Table 1. Band gap of some solids
Material	E_g (eV)
Bi2YO4Cl	2.5
Tl3Y	0